The conduction band of Co(SbO3)2 lies 1.82 eV above its valence band. What is the bandgap of LuCo2? It has none, as it is a metal. CoSn is metallic, so its bandgap is 0 eV. For Co2Sc, the bandgap is zero. CoCl2 is a wide-gap material. Its bandgap is 3.35 eV. CeCo9Si4 is a metal, with no bandgap. Co2Nb is metallic, so its bandgap is 0 eV. Co2Si has a bandgap of 0 eV. It is a metal. U2Co3Si5 is a metal (Eg = 0 eV). What is the bandgap of Co2MnGe? It has none, as it is a metal.